Another example is Ca₃AlSb₃, with a band gap of 0.65 eV.

PuAl₂ is a metal, with no band gap.

AlNb₂ is metallic, so its band gap is 0 eV.

MgAl has no band gap: it is a metal.